For Cu3NaSn2O6, Eg = 2.2 eV. With a band gap of around 0.26 eV, cadmium tin arsenide is a narrow-gap material. Another example is Rb2Sn4S9, with a band gap of around 2.56 eV. With a band gap of about 1.0 eV, tin(IV) selenide (SnSe2) is a semiconductor. For KBa2SnS4Cl, Eg = 2.3 eV. Cu3Sn has no band gap: it is a metal.